Band gap
- ThC: 0 eV
- C₁₀H₈: 5.0 eV
- B₄C: 2.09 eV
- CuH₃C₄IN: 2.28 eV